Table 1. Band gap of some solids
Material	Eg (eV)
NaBiO₃	2.6
Ag₂BiO₃	1.25